According to lab measurements, Cu (Fm-3m, 300 K) has an elastic constant C11 of 170 GPa.
In the laboratory, CeRhIn5 (P4/mmm, tetragonal HoCoGa5 type, 300 K) shows an elastic constant C11 of 147 GPa.
In the laboratory, Bi (R-3m, at 290 K, by ultrasonic pulse echo overlap, on a single crystal) shows an elastic constant C11 of 63 GPa.
In the laboratory, Ti (P63/mmc, hcp alpha) shows an elastic constant C11 of 162 GPa.
In the laboratory, UO2 (Fm-3m, 298 K) shows an elastic constant C11 of 396 GPa.
According to lab measurements, Ca2.99Mg0.01Fe1.96Al0.04Si3O12 (Ia-3d) has an elastic constant C11 of 287 GPa.
According to lab measurements, Tb2Ti2O7 (Fd-3m, 300 K) has an elastic constant C11 of 350 GPa.
In the laboratory, Mn2SiO4 (Pnma, 295 K) shows an elastic constant C11 of 173 GPa.
According to lab measurements, Th (Fm-3m, 300 K) has an elastic constant C11 of 75 GPa.
According to lab measurements, MgO (Fm-3m, rock salt, 300 K) has an elastic constant C11 of 298 GPa.
According to lab measurements, CH4N2O (P-421m, 293 K) has an elastic constant C11 of 12 GPa.
In the laboratory, Cr3Si (Pm-3n) shows an elastic constant C11 of 416 GPa.
In the laboratory, Nb (Im-3m, 298 K) shows an elastic constant C11 of 246 GPa.
According to lab measurements, CoSi (P213, 6.5 K) has an elastic constant C11 of 354 GPa.
In the laboratory, Fe1.087Ni2.913 (Fm-3m) shows an elastic constant C11 of 230 GPa.
In the laboratory, NaCl (Fm-3m, 300 K) shows an elastic constant C11 of 50 GPa.
According to lab measurements, FeF2 (P42/mnm, 1.5 K) has an elastic constant C11 of 126 GPa.